BaMn₂Sb₂
Band gap: 0.41 eV

MnCu₂GeSe₄
Band gap: 1.48 eV

MnGeN₂
Band gap: 2.5 eV

MnPt
Band gap: 0 eV

MnBi
Band gap: 0 eV

Cd0.89Mn0.11Te
Band gap: 1.75 eV

Rb₂MnP₂Se₆
Band gap: 2.41 eV

MnO₂ (β)
Band gap: 0.26 eV

BaMn₂As₂
Band gap: 0.86 eV

AgMnO₂
Band gap: 1.43 eV